[experimental] Gd2SiO5 (P21/c): elastic constant C15 = 8.4 GPa
[experimental] Ga2O3 (C2/m): elastic constant C15 = -3.7 GPa